Reported measurements

## TiO2 (P42/mnm): Hydrostatic pressure coefficient dEg/dP of rutile's indirect-allowed absorption edge (positive: the gap widens on compression), from deformation potentials measured under uniaxial stress along [001], [100] and [110]
Lab-measured results
value: 1.19 1e-6 eV/bar